Take the gap of Cu2PbGeS4 to be around 1.55 eV.

The gap in Na2GeSe3 amounts to around 2.6 eV.

The valence and conduction bands of Li2EuGeS4 are separated by 2.54 eV.

Ti5Ge3 is metallic, so its gap is 0 eV.

BaGe7P12 has a 1.6 eV gap.

Manganese monogermanide (MnGe) is metallic, so its gap is 0 eV.